KBiSe₂ (alloy)
Band gap: 0.84 eV

SnS1.7Se0.3
Band gap: 1.87 eV

Sn₃Se₅S
Band gap: 1.41 eV

chromium antimony triselenide (CrSbSe₃)
Band gap: 0.7 eV

Cd₅Te₄Se
Band gap: 1.43 eV

silicon diselenide (SiSe₂)
Band gap: 2.4 eV

bismuth silicon oxide (Bi₁₂SiO₂₀)
Band gap: 3.25 eV

Al₄SiO₈
Band gap: 7.7 eV

TaGeSi
Band gap: 0 eV

Cu₆Si₆O₁₈
Band gap: 3.52 eV